Forbidden gap
- Cu2O: 2.1 eV
- Cu3TaS4: 2.75 eV
- CuGaS2: 2.43 eV
- CuGa0.3Al0.7O2: 2.1 eV
- Cu3DyS3: 1.6 eV
- CuS2: 0 eV
- Cu3TiO4: 2.15 eV
- CuLaPbS3: 1.5 eV
- NdCuTeO: 2.26 eV
- Ca2CuO3: 1.7 eV